NdCuO2
Band-gap energy: 3.14 eV

NdSe
Band-gap energy: 0 eV

CsNdNb2O7
Band-gap energy: 3.64 eV

Nd2Se3
Band-gap energy: 1.6 eV

Nd4(GeS4)3
Band-gap energy: 2.62 eV

Nd4Se3O4
Band-gap energy: 1.87 eV